Table 6. Band gap of some solids
Material	E_g (eV)
Tl₂Hg₃Se₄	1.57
Tl₃VS₄	1.8
Tl₂O₃	1.4
TlGaSn₂Se₆	1.86
TlPb2Br0.5I4.5	2.39
Tl₂TeBr₆	2.06